RbBiS2 ($E_g$ = 1.36 eV) is a semiconductor. With a band gap of 0.24 eV, Mg3Sb1.2Bi0.8 is a narrow-gap material. For CaBi2, the band gap is zero. Bi3Ni has a band gap of 0 eV. It is a metal. Another example is CuBiS2, with a band gap of about 1.65 eV. Another example is Cs3Bi, with a band gap of 0.5 eV.